Some typical values of the band gap are 0.92 eV for Cu4SnS4, 3.17 eV for Sr2ScO3CuS, 0 eV for KCu4Se3, 2.24 eV for Cu0.675Ga0.62Ge0.365S2, 1.97 eV for Cu2WO4 and 0.17 eV for Cu2HgSnSe4.